Measured properties

According to lab measurements, Sr3Ru2O7 (I4/mmm) has a unit cell of a = 3.89 Å, c = 20.552 Å, 12.96 Å³ per atom.
In the laboratory, LaH15C5Br3O5 (Pna21, 173 K) shows a unit cell of a = 12.356 Å, b = 9.966 Å, c = 12.563 Å, 13.34 Å³ per atom.
According to lab measurements, C (P63/mmc, hexagonal graphite) has a unit cell of c = 6.71 Å.
According to lab measurements, CuH4C3IN (P-1, 293 K) has a unit cell of 13.11 Å³ per atom.
In the laboratory, Tl9SbTe6 (I4/mcm) shows a unit cell of a = 8.831 Å, c = 13.013 Å.
According to lab measurements, La0.6Pb0.4MnO3 (R-3c) has a unit cell of a = 5.522 Å, c = 13.404 Å.
According to lab measurements, Tb2.40Ca2.60Ge4 (Pnma, orthorhombic Gd5Si4-type, Pnma setting, 200 K) has a unit cell of a = 7.434 Å, b = 15.095 Å, c = 7.872 Å.
According to lab measurements, KBH9C2N (P21/c, 173 K) has a unit cell of 10.19 Å³ per atom.
In the laboratory, Eu2PBr (R-3m) shows a unit cell of a = 4.385 Å, c = 21.9 Å.
According to lab measurements, Rb2OsBr6 (Fm-3m, 80 K) has a unit cell of a = 10.352 Å.
In the laboratory, Al2CuIr (Cmme, powder) shows a unit cell of a = 5.065 Å.
In the laboratory, K3IrN6O12 (Fm-3m) shows a unit cell of a = 10.57 Å, 13.42 Å³ per atom.